Measured properties

ZnAs2 (P21/c, 1e+16 carriers per cm³, 300 K) | measured | hole mobility 50 cm²/(V s)